The band gap of Ba2Hf0.96Zr1.04S6 is approximately 1.92 eV.

The accepted value for the band gap of HfSe₃ is about 1.02 eV.